The bandgap is 0.7 eV for RhTeCl, 2.16 eV for Zn0.1Cd0.9Te0.1S0.9, 2.6 eV for trinickel tellurate (Ni3TeO6), 3.59 eV for cadmium telluromolybdate, 1.48 eV for cadmium telluride and 2.12 eV for CsZnHoTe3.